Ba3SiSe5
Band gap: 2.58 eV

Ba2ThS6
Band gap: 2.46 eV